{"formula": "Cu2GeSe3 (Imm2)", "source": "lab-measured", "unit cell": "a = 3.96 Å, b = 11.86 Å"}
{"formula": "TiO (Fm-3m)", "source": "lab-measured", "unit cell": "a = 4.293 Å, 9.89 Å³ per atom"}
{"formula": "YbIrSb (Pnma)", "source": "lab-measured", "unit cell": "a = 7.007 Å"}
{"formula": "Na2H4WO6 (Pbca, 291 K)", "source": "lab-measured", "unit cell": "a = 8.48 Å, b = 10.593 Å, c = 13.853 Å, 11.96 Å³ per atom"}
{"formula": "Cs2IrF6 (P-3m1, 296 K)", "source": "lab-measured", "unit cell": "a = 6.242 Å, c = 5.008 Å, 18.78 Å³ per atom"}
{"formula": "C7H5Br2NO2 (P-1, 293 K)", "source": "lab-measured", "unit cell": "a = 4.259 Å, b = 8.674 Å, c = 12.083 Å"}
{"formula": "YZnCuAs2 (P-3m1)", "source": "lab-measured", "unit cell": "a = 4.104 Å"}
{"formula": "Sr2CrOsO6 (R-3, powder, 298 K)", "source": "lab-measured", "unit cell": "a = 5.518 Å, c = 13.5 Å"}
{"formula": "TaSe2 (P63/mmc, 2H hexagonal, 300 K)", "source": "lab-measured", "unit cell": "c = 12.7 Å"}
{"formula": "Pd0.75Fe0.25 (Fm-3m, nanostructure)", "source": "lab-measured", "unit cell": "a = 3.855 Å"}
{"formula": "Sr2GaTaO6 (I4/m, powder)", "source": "lab-measured", "unit cell": "a = 5.577 Å"}
{"formula": "ZnSe (F-43m, powder)", "source": "lab-measured", "unit cell": "a = 5.667 Å"}
{"formula": "SmH2 (Fm-3m)", "source": "lab-measured", "unit cell": "a = 5.374 Å"}
{"formula": "Al0.15Fe1.85GeO5 (Pnnm, andalusite, 300 K)", "source": "lab-measured", "unit cell": "a = 8.217 Å, b = 8.311 Å, c = 5.904 Å"}
{"formula": "Mo3Ge (Pm-3n, polycrystal)", "source": "lab-measured", "unit cell": "a = 4.933 Å"}
{"formula": "SnS (Pnma)", "source": "lab-measured", "unit cell": "a = 11.2 Å, b = 3.987 Å, c = 4.334 Å, 24.19 Å³ per atom"}
{"formula": "ZnCl2 (Pna21)", "source": "lab-measured", "unit cell": "a = 6.443 Å, b = 7.693 Å, c = 6.125 Å"}
{"formula": "H9C5NO2 (P212121, 293 K)", "source": "lab-measured", "unit cell": "a = 5.478 Å, b = 8.057 Å, c = 13.642 Å, 8.85 Å³ per atom"}
{"formula": "Li2GeAu (F-43m)", "source": "lab-measured", "unit cell": "a = 6.17 Å"}
{"formula": "CaPHO4 (P21/c, 180 K)", "source": "lab-measured", "unit cell": "12.40 Å³ per atom"}
{"formula": "Cu1.00Sb1.02As0.01Se1.81S0.15 (Pnma, 296 K)", "source": "lab-measured", "unit cell": "a = 6.304 Å, b = 3.98 Å, c = 14.989 Å"}
{"formula": "Na4CuP6H8O22 (P-1)", "source": "lab-measured", "unit cell": "11.08 Å³ per atom"}
{"formula": "Co3TeO6 (R3, powder, 300 K)", "source": "lab-measured", "unit cell": "a = 5.187 Å, c = 13.802 Å"}
{"formula": "TbFeAl (P63/mmc)", "source": "lab-measured", "unit cell": "a = 5.397 Å, c = 8.753 Å"}